Some typical values of the forbidden gap are 0.1 eV for Hf0.3Ti0.7Se2, 0 eV for HfGe2, 3.4 eV for PbHfO3, 0.6 eV for HfGeTe4, 0 eV for Hf, 5.6 eV for Cs2HfCl6, 1.96 eV for HfS2, 0.22 eV for Hf3Fe(CuS4)2, 1.35 eV for HfS0.4Se1.6 and 3.98 eV for Li2HfTeO6.